Pb3Ca is metallic, so its band gap is 0 eV. Ba2Ca(BO2)6's band gap is approximately 6.97 eV. Ca2.5Sr0.5Ti2O7 is a wide-gap material with a band gap of 3.9 eV. For CaNi3, the band gap is zero.